Researchers measured Fe0.661Ni0.339 (Fm-3m) and found that its elastic constant C12 is 92 GPa.